The energy gap is 5.3 eV in Gd₂O₃, against 1.62 eV in Cu₃GdS₃. GdCo₉Si₄ is metallic, so its energy gap is 0 eV. GdMnO₃ is a semiconductor with an energy gap of approximately 1.2 eV.